The gap of Ba2CoO2Ag2Se2 is 1.49 eV.

The gap of UCo2 is 0 eV, as it is metallic.

CoU6 has no gap: it is a metal.

Cobalt(II) chromite (CoCr2O4) is known to have a gap of 2.5 eV.